CsYbZnS3
Bandgap: 2.61 eV

ZnCdSe2
Bandgap: 2.1 eV

Cu2ZnSnSe4
Bandgap: 1.0 eV

ZnSb
Bandgap: 0.56 eV

Ag2ZnGeS4
Bandgap: 2.5 eV

Cd0.9716Zn0.0284Te
Bandgap: 1.53 eV